Measured properties

In the laboratory, Na2Cu2TeO6 (C2/m, 200 K) shows a unit cell of 12.23 Å³ per atom.
According to lab measurements, Ti5RhSb2 (I4/mcm) has a unit cell of c = 5.314 Å.